For Mn2Au, the bandgap is zero. What is the bandgap of AuZn3? It has none, as it is a metal.